The band gap in CdSb amounts to 0.45 eV. The conduction band of Cd3P2 lies approximately 0.55 eV above its valence band. CdCr2S4 possesses a band gap of 1.6 eV. The accepted value for the band gap of MnCdTe2 is approximately 2.1 eV. The valence and conduction bands of CdGaInS4 are separated by approximately 2.58 eV. The valence and conduction bands of CsCdSmSe3 are separated by 2.47 eV. Hg0.316Cd0.684Se is a semiconductor with a band gap of 1.03 eV. The band gap in ZnCd4Te5 amounts to 1.64 eV. Take the band gap of SrCdSnS4 to be approximately 2.05 eV. Hg0.8Cd0.2Te possesses a band gap of 0.17 eV.